{"formula": "TaSi2 (P6222)", "source": "measured", "work function [eV]": 4.75}
{"formula": "Fe (Im-3m, film, bcc)", "source": "measured", "work function [eV]": 4.9}
{"formula": "GeTe (R3m, surface, (001) face, rhombohedral alpha, ferroelectric, 300 K)", "source": "measured", "work function [eV]": 4.7}
{"formula": "TaS2 (P63/mmc)", "source": "measured", "work function [eV]": 5.6}
{"formula": "W (Im-3m, (111) face)", "source": "measured", "work function [eV]": 4.47}
{"formula": "Li (Im-3m)", "source": "measured", "work function [eV]": 2.93}
{"formula": "ZnO (P63mc, surface, (000-1) face, wurtzite, 300 K)", "source": "measured", "work function [eV]": 5.1}
{"formula": "C (P63/mmc, monolayer, graphene monolayer)", "source": "measured", "work function [eV]": 4.63}
{"formula": "Pd (Fm-3m, surface, fcc)", "source": "measured", "work function [eV]": 5.19}
{"formula": "GaN (P63mc, surface, (0001) face, wurtzite, 300 K)", "source": "measured", "work function [eV]": 4.3}
{"formula": "K (Im-3m, nanostructure, 233 K)", "source": "measured", "work function [eV]": 2.329}
{"formula": "C (P63/mmc, monolayer, monolayer graphene)", "source": "measured", "work function [eV]": 4.52}